Table 7. Forbidden gap of some solids
Material	Eg (eV)
Cd2NF	2.48
C22H22N2O2S2	2.73